CeCoGe3
Band gap: 0 eV

Co4La3Sn13
Band gap: 0 eV

CoNb4Si
Band gap: 0 eV

CeCoGe2
Band gap: 0 eV

HoFe0.5Cr0.5O3
Band gap: 1.94 eV

PbCrO4
Band gap: 2.3 eV